lithium gallate
Gap: 5.6 eV

lithium nickel dioxide
Gap: 0.4 eV

lithium zinc nitride (LiZnN)
Gap: 1.98 eV

Li₂Pd₃B
Gap: 0 eV

Li₂CdGeS₄
Gap: 3.15 eV

Li₂SnS₃
Gap: 2.38 eV